Laboratory data

Task: give the experimental result for Ti5Si4 (P41212, polycrystal).
Answer: Young's modulus 241 GPa

Q: What Young's modulus has been measured for Zr0.852Y0.148O1.926 (Fm-3m, 97.3% dense)?
A: 219.2 GPa.

Q: What Young's modulus has been measured for YH2 (Fm-3m, polycrystal)?
A: 139 GPa.

Q: What Young's modulus has been measured for SnAu5 (R32)?
A: 76 GPa.

Task: give the experimental result for Ta0.58Fe0.42 (R-3m).
Answer: Young's modulus 250 GPa

Q: What Young's modulus has been measured for BN (F-43m, nanostructure)?
A: 961 GPa.

Q: What Young's modulus has been measured for Tm (P63/mmc)?
A: 74 GPa.

Q: What Young's modulus has been measured for VC0.88 (Fm-3m)?
A: 430 GPa.

Q: What Young's modulus has been measured for Ta0.54Fe0.30Al0.16 (R-3m)?
A: 270 GPa.

Task: give the experimental result for SiO2 (P42/mnm).
Answer: Young's modulus 531 GPa

Task: give the experimental result for Zn8Cu5 (I-43m, polycrystal).
Answer: Young's modulus 186.8 GPa

Q: What Young's modulus has been measured for Y2O3 (Ia-3, polycrystal, 99.7% dense)?
A: 179.8 GPa.

Task: give the experimental result for Pt2.996Rh1.004 (Fm-3m).
Answer: Young's modulus 201.3 GPa

Q: What Young's modulus has been measured for Ti0.36Ta0.43V0.21C (Fm-3m)?
A: 506 GPa.

Task: give the experimental result for Er2Yb2Lu2Si6O21 (C2/m, 295 K).
Answer: Young's modulus 191 GPa

Task: give the experimental result for Eu (Im-3m).
Answer: Young's modulus 18.2 GPa